NbRuSi has no bandgap: it is a metal. It takes 3.5 eV to lift an electron across the bandgap of KCa₂Nb₃O₁₀. For Nb₃In, the bandgap is zero. NbCl₅ is a semiconductor whose bandgap is 2.7 eV. Nb₃Te has no bandgap: it is a metal. What is the bandgap of NbNi₂Sn? It has none, as it is a metal.